ThO2 (E_g = 5.75 eV) is an insulator. Consider VO2, which has a band gap of 0.65 eV. Take the band gap of Li2CO3 to be approximately 7.5 eV. HoCrO3 is characterized by a band gap of 3.29 eV. UO2 and ZrO2 have band gaps of 2.1 and 5.8 eV, respectively.